Table 1. Bandgap of some solids
Material	Eg (eV)
Nb2B5	0
CsGeB3O7	5.76
FeB4	0
BPS4	3.3